What is the gap of SrAuSi3? It has none, as it is a metal. For CsAu(IO3)4, E_g = 2.6 eV.